For KBr, E_g = 7.4 eV. KAl0.33Te1.67O6 exhibits a band gap of 2.05 eV. E_g(K₂Au₂SnS₄) = 2.78 eV. Another example is KThCuS₃, with a band gap of 2.95 eV.